formula & method & unit cell \\
\hline
La2Zr2O7 (Fd-3m) & experiment & a = 10.79 Å, 14.3 Å³ per atom \\
SrAl2Si2 (P-3m1, powder, trigonal CaAl2Si2-type) & experiment & a = 4.19 Å, c = 7.43 Å \\
SmAg2Ge2 (I4/mmm, 295 K) & experiment & a = 4.23 Å, c = 11.05 Å \\
FeB (Pnma, powder) & experiment & a = 5.5 Å, b = 2.95 Å, c = 4.06 Å \\
SmFeGe2O7 (P21/c, 300 K) & experiment & 12.4 Å³ per atom \\
Cs2In6Ge3Te14 (P-3m1, 293 K) & experiment & a = 8.54 Å, c = 14.68 Å, 37.1 Å³ per atom \\
Ti3Bi4O12 (Fmmm) & experiment & a = 5.45 Å, b = 5.51 Å, c = 32.84 Å, 13.0 Å³ per atom \\
C12H6FeO4 (C2/c, 150 K) & experiment & 12.1 Å³ per atom \\